- NaAlGe (P4/nmm): unit cell (measured) a = 4.164 Å, c = 7.427 Å, 21.46 Å³ per atom
- C6H7BrO4 (P21, 173 K): unit cell (measured) a = 8.349 Å, b = 5.288 Å, c = 9.007 Å
- LiNbO3 (R3c): unit cell (measured) a = 5.138 Å, c = 13.848 Å, 10.55 Å³ per atom
- NaIO2F2 (Cmcm): unit cell (measured) c = 7.35 Å
- Rb3CO3F (R-3c): unit cell (measured) a = 7.761 Å, c = 17.412 Å, 18.92 Å³ per atom
- YFe2Ge0.2Si1.8 (I4/mmm): unit cell (measured) a = 3.926 Å, c = 9.974 Å
- Mg0.915Al0.085B2 (P6/mmm): unit cell (measured) a = 3.079 Å, c = 3.488 Å
- CaP3 (P-1): unit cell (measured) a = 5.59 Å, b = 5.618 Å, c = 5.665 Å
- BaAu (Pnma): unit cell (measured) a = 8.331 Å, b = 4.931 Å, c = 6.393 Å, 32.83 Å³ per atom
- Zr7Ni10 (Aea2): unit cell (measured) a = 9.211 Å, b = 9.156 Å, c = 12.386 Å, 15.36 Å³ per atom
- CuCr1.2Ti0.8S4 (Fd-3m): unit cell (measured) a = 9.918 Å
- MnSnF6 (R-3): unit cell (measured) a = 5.41 Å, c = 14.136 Å, 14.93 Å³ per atom
- LiGaSi (F-43m): unit cell (measured) a = 6.091 Å, 18.83 Å³ per atom
- BaLi2Ge (Pmmn): unit cell (measured) a = 4.714 Å, b = 6.766 Å
- In0.244Sn0.592Pd3.168 (I4/mmm): unit cell (measured) a = 4.074 Å, c = 7.478 Å
- PtNi (Fm-3m, fcc solid solution): unit cell (measured) a = 3.77 Å
- C8H7 (P21, 100 K): unit cell (measured) 9.25 Å³ per atom
- S (C2/c, 163 K): unit cell (measured) 25.31 Å³ per atom
- Tl2SnAs2S6 (P-3): unit cell (measured) a = 6.68 Å, c = 7.164 Å, 25.17 Å³ per atom
- KRb2ScF6 (I4/m, 240 K): unit cell (measured) a = 6.366 Å, c = 9.016 Å, 18.27 Å³ per atom
- AlP3O9 (P-3c1, 293 K): unit cell (measured) a = 10.935 Å, c = 9.191 Å, 12.20 Å³ per atom
- Mn0.7Ni0.3ZrF6 (Fm-3m, 300 K): unit cell (measured) a = 8.121 Å
- Mn2SiSe4 (Pnma, powder, olivine, orthorhombic, 300 K): unit cell (measured) a = 13.302 Å, b = 7.777 Å, c = 6.243 Å
- C10H8ClNO (P-1, 100 K): unit cell (measured) 9.86 Å³ per atom